Band gap
- Zn₃As₂: 0.93 eV
- ZrZn₂: 0 eV
- ZnI₂: 4.75 eV
- RbZn₂BBr₂O₃: 5.79 eV
- ZnGaTe₂: 1.2 eV
- ZnSc₂Se₄: 1.35 eV
- Cd0.9432Zn0.0568Te: 1.55 eV
- Zn₃(PS₄)₂: 3.3 eV
- Cd0.908Zn0.092Te: 1.56 eV
- ZnTiO₃: 3.1 eV